## LuBO3 (R-3c, powder)
Experimental results
unit cell: a = 4.914 Å, c = 16.21 Å

## MgSn4Ru (I4/mcm)
Experimental results
unit cell: a = 6.747 Å, c = 11.181 Å, 21.21 Å³ per atom

## Cs2NaNiF6 (R-3m, powder)
Experimental results
unit cell: a = 6.2 Å, c = 30.03 Å

## Gd2Mn3Sb4S12 (C2/m, 293 K)
Experimental results
unit cell: 22.04 Å³ per atom

## GaH7C3S2 (P-1, 180 K)
Experimental results
unit cell: 11.56 Å³ per atom

## KSnSb (P63mc)
Experimental results
unit cell: a = 4.35 Å, c = 13.141 Å, 35.89 Å³ per atom

## BaMnF4 (Cmc21, 255 K)
Experimental results
unit cell: a = 4.22 Å, b = 15.1 Å, c = 6 Å, 15.93 Å³ per atom

## BaSi2 (P4332)
Experimental results
unit cell: a = 6.715 Å

## Ce6Mg23C (Fm-3m, 298 K)
Experimental results
unit cell: a = 14.535 Å, 25.59 Å³ per atom

## Fe1.07Te (P4/nmm)
Experimental results
unit cell: a = 3.823 Å, c = 6.284 Å

## Zr3AlC2 (P63/mmc, powder)
Experimental results
unit cell: a = 3.326 Å, c = 19.947 Å

## K7TaS6O24 (R-3)
Experimental results
unit cell: a = 14.969 Å, c = 9.283 Å, 15.80 Å³ per atom

## Ge0.883Sn0.117 (Fd-3m)
Experimental results
unit cell: a = 5.761 Å

## Sc (P63/mmc, hcp)
Experimental results
unit cell: a = 3.31 Å

## Cs2CuCl4 (Pnma)
Experimental results
unit cell: a = 9.76 Å, b = 7.609 Å, c = 12.397 Å, 32.88 Å³ per atom

## Mn3Cu0.5Ag0.5N0.91 (Pm-3m, 10 K)
Experimental results
unit cell: a = 3.956 Å